Mg3Pb3TeP2O14
Band gap: 4.96 eV

Pb2BO3Br
Band gap: 3.33 eV

PbFe2Te4
Band gap: 0.55 eV

Bi2Pb
Band gap: 0 eV